Values from experiment

EuO (Fm-3m): Photon energy of the lower of two sub-gap infrared absorption peaks of Eu-rich EuO, associated with O vacancies (which transition causes it is disputed) by measurement -> value 0.58 eV
GaP (F-43m, 1.5 K): Height of the deep O donor (0/+) level above the valence-band maximum in GaP, as the no-phonon threshold for exciting an electron from the valence band to the donor, dilute limit by measurement -> value 1.453 eV